Laboratory data

[experimental] BaFeO3 (Pm-3m): In content on the Fe site that changes oxygen-vacancy-ordered BaFeO3-δ into a cubic perovskite with randomly distributed oxygen vacancies: value = 10 % of Fe replaced by In